Ag2ZrF2(SeO3)2 is a wide-gap material with a forbidden gap of 3.12 eV. Ag2Mo2O7 is a semiconductor whose forbidden gap is around 2.63 eV.